Ba₃FeS₄Cl is a semiconductor with a band gap of around 1.65 eV. Cs₂HgSn₃S₈'s band gap is 2.72 eV. The conduction band of gallium(III) sulfide lies around 2.84 eV above its valence band. Take the band gap of Li₄CdGe₂S₇ to be 3.6 eV. The valence and conduction bands of Ba₈Sn₄S₁₅ are separated by 2.31 eV. The band gap of Na₂Ga₂SnS₆ (2.29 eV) is narrower than that of C₂₂H₂₂N₂O₂S₂ (2.73 eV). What is the band gap of DyMo₆S₈? It has none, as it is a metal. Erbium(III) sulfide has a wider band gap (2.58 eV) than RbBiGeS₄ (2.23 eV).